| Crystal | E_g (eV) |
|---|---|
| SrCd2P2 | 1.29 |
| Cd0.245Hg0.755Te | 0.14 |
| Rb2CdP2Se6 | 2.58 |
| Ba2Cd(BO2)6 | 4.59 |
| CdBr2 | 4.5 |
| CdAg2(PS3)2 | 2.49 |
| CdSiP2 | 2.2 |
| K2Cd3Te4 | 2.26 |
| Cd2GeO4 | 3.15 |
| SrCdSnSe4 | 1.54 |